NaSnP is known to have a band gap of around 0.95 eV. Ca₂Cu₆P₅ is a metal, with no band gap. The conduction band of trilithium phosphate lies around 8.0 eV above its valence band. Eg(CeFe₄P₁₂) = 0.13 eV.